The valence and conduction bands of Nd2Hf2O7 are separated by approximately 5.0 eV. NdMo6S8 is a metal, with no forbidden gap. Going from RbPb2Nb3O10 to Sr2GaNbO6, the forbidden gap rises from 2.6 eV to 3.8 eV. The conduction band of Bi2InNbO7 lies around 2.7 eV above its valence band. Sr2FeNbO6 is a semiconductor. Its forbidden gap is 2.06 eV.